| Material | Energy gap (eV) |
|---|---|
| yttrium oxyfluoride (YOF) | 7.2 |
| CdYb2S4 | 2.5 |
| ytterbium orthovanadate | 3.79 |
| ytterbium orthoaluminate | 5.0 |
| YbCuGe | 0 |
| YbNi4As2 | 0 |
| LaYbS3 | 1.6 |
| NaYbO2 | 4.5 |
| ytterbium ferrite | 2.1 |
| NaYbSe2 | 1.9 |